The accepted value for the band gap of GeS₂ is around 3.4 eV.

It takes 2.53 eV to lift an electron across the band gap of LaFS0.81Se0.19.

The accepted value for the band gap of SnP₂S₆ is about 2.3 eV.

Tm₂S₃ is characterized by a band gap of approximately 2.43 eV.

Consider ZnS0.5Te0.5, which has a band gap of 2.36 eV.

The accepted value for the band gap of HgS is about 2.0 eV.